| Material | Band gap (eV) |
|---|---|
| Ga(IO3)3 | 3.94 |
| Ag2Ta4O11 | 3.9 |
| PbBi2O6 | 1.92 |
| Cu2WO4 | 1.97 |
| LuRhO3 | 2.2 |
| In2Ge2O7 | 4.43 |
| NaInO2 | 3.9 |
| NaIn0.9Fe0.1O2 | 2.8 |
| In(OH)3 | 5.15 |
| Ca0.999Eu0.001MgSi2O6 | 7.9 |